Band gap
- tantalum dioxyfluoride (TaO2F): 4.1 eV
- Nb3O7F: 3.39 eV
- Sn3PO5F: 3.62 eV
- BaSrInO3F: 4.08 eV
- cesium fluoride (CsF): 9.9 eV
- Bi7O5F11: 4.05 eV